Table 3. Band gap of some solids
Material	Eg (eV)
Rh3Y	0
Ba2YInSe5	2.31
Y2NiMnO6	1.68
Ba2YInTe5	1.36
YGeAu	0
YSeBO2	3.45